LiVCuO4 (Imma) | lab-measured | unit cell a = 5.645 Å, b = 5.8 Å, c = 8.747 Å
CeMg2Cu9 (P63/mmc, powder, hexagonal, ordered CeNi3-derived, 300 K) | lab-measured | unit cell a = 5.05 Å, c = 16.29 Å
Li4TbF8 (Pnma, 293 K) | lab-measured | unit cell a = 9.658 Å, b = 9.741 Å, c = 5.715 Å, 10.34 Å³ per atom
Pd0.9525Rh0.0475 (Fm-3m) | lab-measured | unit cell a = 3.887 Å
Ti0.9844Ga0.0156O2 (I41/amd, nanostructure) | lab-measured | unit cell a = 3.785 Å, c = 9.481 Å
C8H8NO2 (P-1, 173 K) | lab-measured | unit cell 9.40 Å³ per atom
KZrF5 (P-1, 293 K) | lab-measured | unit cell 13.64 Å³ per atom
SrPdPb (Pnma, 295 K) | lab-measured | unit cell b = 4.782 Å
ScFe6Ge4 (R-3m, powder, 295 K) | lab-measured | unit cell c = 20.053 Å
H2C2I (P-1, 90 K) | lab-measured | unit cell 16.56 Å³ per atom
CrSi (P213) | lab-measured | unit cell a = 4.607 Å
BaMoO4 (I41/a, powder, scheelite) | lab-measured | unit cell a = 5.58 Å, c = 12.82 Å
C3H2O2N (P21/c, 90 K) | lab-measured | unit cell 10.37 Å³ per atom
GaAs (F-43m, doped, zincblende, 300 K) | lab-measured | unit cell a = 5.643 Å
Ni5Au4 (Fm-3m) | lab-measured | unit cell a = 3.81 Å
C16H13F6N5O (P1, 100 K) | lab-measured | unit cell 9.74 Å³ per atom